ThOs3B2 has no band gap: it is a metal. For boron monosulfide (BS), Eg = 3.1 eV.